Forbidden gap
- calcium fluoride (CaF₂): 12.0 eV
- barium magnesium fluoride (BaMgF₄): 9.5 eV
- magnesium fluoride: 12.2 eV
- antimony trifluoride (SbF₃): 4.3 eV